Sr2YTaO6 possesses a band gap of approximately 4.7 eV.

For Mg2SiO4, $E_g$ = 8.7 eV.

The band gap is 4.65 eV in Li2GeTeO6, against 3.8 eV in Pr2O3.